Reported measurements

As measured, C6H6F8O6 (C2/c, 293 K) is found to have a unit cell of a = 21.793 Å, b = 5.254 Å, c = 10.807 Å.
Mn0.145TiSe2 (P-3m1, doped, 1T, Mn-intercalated) was studied experimentally, and its unit cell equals a = 3.577 Å, c = 6.165 Å.